Another example is TlPbI₃, with a band gap of about 2.3 eV. The conduction band of IrI₃ lies around 1.49 eV above its valence band. For Cs₂PtI₆, E_g = 1.3 eV. The band gap of BiBr0.5I0.5 is around 0.1 eV. For SnSe0.87S0.1I0.03, the band gap is approximately 0.93 eV. Consider BiSeI, which has a band gap of 1.32 eV.